The gap of DyMo6S8 is 0 eV, as it is metallic.

Cu0.635Ga0.62Ge0.375S2 is a semiconductor. Its gap is around 2.29 eV.

It takes about 2.17 eV to lift an electron across the gap of NaSnAsS4.

For PbSnS3, Eg = 1.05 eV.

CuGaS1.5Se0.5 has a wider gap (2.29 eV) than BaCu3GaS4 (2.2 eV).

The gap in Pb2.8SBr1.8I1.9 amounts to 2.29 eV.

For Sr2ZnCu2(SO)2, Eg = 2.7 eV.

ZnHg3S2Cl4's gap is approximately 2.65 eV.

Cu0.665Ga0.635Ge0.36S2 is a semiconductor. Its gap is 2.28 eV.